UO3
Gap: 2.3 eV

FeGeU
Gap: 0 eV

UNiGa
Gap: 0 eV

UTl3
Gap: 0 eV

Pt2SnU2
Gap: 0 eV

UAs2
Gap: 0 eV